H2C2SN3 (C2/c, 293 K) | experimental | unit cell 11.82 Å³ per atom
Co (Fm-3m) | experimental | unit cell a = 3.54 Å
MoBr3 (Pmmn, 298 K) | experimental | unit cell a = 6.077 Å, b = 11.442 Å, c = 6.605 Å, 28.70 Å³ per atom
Sr9Ni7O21 (R-3c, powder, trigonal, face-sharing chains, hexagonal setting, 300 K) | experimental | unit cell a = 9.453 Å, c = 36.004 Å
LiP(HO)2 (C2/m, 293 K) | experimental | unit cell a = 9.356 Å, b = 5.311 Å, c = 6.543 Å
V2Pb2Se2O11 (P-1, 293 K) | experimental | unit cell 14.04 Å³ per atom
Fe2P2O7 (P-1) | experimental | unit cell 11.12 Å³ per atom
Tb2MnNiO6 (P21/c, powder, 295 K) | experimental | unit cell a = 5.271 Å
SiPbO3 (P2/c) | experimental | unit cell 14.93 Å³ per atom
Ba3SnO (Imma, 100 K) | experimental | unit cell a = 7.676 Å, b = 10.856 Å, c = 7.676 Å
MoS1.2Se0.8 (P63/mmc) | experimental | unit cell a = 3.205 Å
Cu(NCS)2 (P-1, powder, triclinic chain structure, 295 K) | experimental | unit cell a = 3.916 Å, b = 5.656 Å, c = 6.068 Å